[experimental] Cs2Re3H3C3S4O6 (P21/c, 298 K): unit cell = 17.76 Å³ per atom
[experimental] BaZnF4 (Cmc21, 295 K): unit cell = a = 4.197 Å, b = 14.546 Å, c = 5.839 Å, 14.85 Å³ per atom
[experimental] HoSb (Fm-3m, rock salt): unit cell = a = 6.13 Å
[experimental] Hf0.83GeTe4 (Cmc21): unit cell = a = 3.989 Å, b = 15.972 Å, c = 10.982 Å
[experimental] NaH4C3N3O4 (P-1): unit cell = a = 3.597 Å, b = 9.126 Å, c = 9.234 Å
[experimental] KSO3 (P321): unit cell = a = 9.782 Å, c = 6.298 Å, 17.40 Å³ per atom
[experimental] Ca4P7Ir8 (P21/m): unit cell = 16.81 Å³ per atom
[experimental] Pb3WBr2O5 (Cmcm, powder): unit cell = a = 5.677 Å, b = 13.323 Å, c = 11.217 Å
[experimental] Mn0.9Mg0.1TiO3 (R-3): unit cell = a = 5.13 Å, c = 14.243 Å
[experimental] Sr1.98La0.02RuO4 (I4/mmm, doped, tetragonal layered perovskite): unit cell = a = 3.865 Å, c = 12.74 Å
[experimental] YScFe4 (Fd-3m): unit cell = a = 7.147 Å
[experimental] LaSe (Fm-3m): unit cell = a = 6.048 Å, 27.65 Å³ per atom
[experimental] C10H6Br6CuN2 (P-1, 295 K): unit cell = 16.30 Å³ per atom
[experimental] SiH12C4N2F6 (C2/c, 293 K): unit cell = 8.86 Å³ per atom
[experimental] NaTiSi2O6 (P-1, 160 K): unit cell = 10.91 Å³ per atom
[experimental] CuIrPtSe4 (Fd-3m): unit cell = a = 10.386 Å